Reported measurements

## Cr0.45Pt0.55Te2 (P-3m1, for Cr, 2 K)
Experimental results
ordered moment: 2.25 μB